The band gap is 1.7 eV for bismuth cobaltate (BiCoO3), 2.5 eV for cobalt chromite (CoCr2O4), 3.22 eV for cobalt(II) tantalate, 0 eV for tricobalt boride (Co3B), 1.8 eV for cobaltic oxide, 2.05 eV for Bi2CrO6, 0 eV for trichromium dicarbide, 3.1 eV for neodymium orthochromite, 0 eV for Cr3Rh and 0.35 eV for chromium disilicide.